| Material | Bandgap (eV) |
|---|---|
| ZnSnSb2 | 0.4 |
| Cd(SbO3)2 | 3.48 |
| Cs2AgSbBr6 | 1.64 |
| ScVO4 | 3.49 |
| Co4Sc5Si10 | 0 |
| Gd1.05Sc0.95Se3 | 1.2 |